What is the band gap of SnSe0.9Te0.1? It is about 0.76 eV. The accepted value for the band gap of HfS0.8Se1.2 is around 1.54 eV. Cs₂MgGe₃Se₈ has a band gap of 2.04 eV. Gd₂SnSe₅ is a semiconductor with a band gap of 1.7 eV. Another example is K₃AgSn₃Se₈, with a band gap of 1.8 eV. The valence and conduction bands of GaV₄Se₈ are separated by 0.17 eV. Cs₅P₅Se₁₂ has a band gap of approximately 2.17 eV. What is the band gap of BaV₂SeO₈? It is approximately 2.13 eV. Cu2.05Mn0.98Sn0.99Se4 has a 1.21 eV band gap. Take the band gap of LiCu₃TiSe₄ to be 1.86 eV.